The accepted value for the gap of La₂Mn₂Se₂O₃ is approximately 1.38 eV.

The gap is 2.47 eV in PbBiO₂Br, against 2.43 eV in Sr₂GaO₃CuS.

Another example is BaV₂SeO₈, with a gap of about 2.13 eV.

YRuO₃'s gap is around 0.07 eV.

Ca₅(PO₄)₂(SiO₄) is an insulator. Its gap is around 5.16 eV.

CdFe₂O₄ (E_g = 2.3 eV) is a semiconductor.

For ReO₃, the gap is zero.

Zn₄B₆O₁₂Se (E_g = 4.42 eV) is a wide-gap material.

The accepted value for the gap of CsIO₂F₂ is about 4.5 eV.